formula & method & bulk modulus [GPa] \\
\hline
FeSb3 (Im-3, powder, skutterudite (CoAs3 type)) & experiment & 86 \\
U (Cmcm, 300 K) & experiment & 113 \\
Cd(HO)2 (P-3m1, powder, 300 K) & experiment & 37.6 \\
CrHO2 (Pmn21, 300 K) & experiment & 191 \\
CaMnO3 (Pnma, powder, orthorhombic perovskite) & experiment & 171 \\
Nd2Zr2O7 (Fd-3m, powder) & experiment & 145 \\
ZrCoSb (F-43m) & experiment & 135 \\
YAsO4 (I41/a, powder, 295 K) & experiment & 149 \\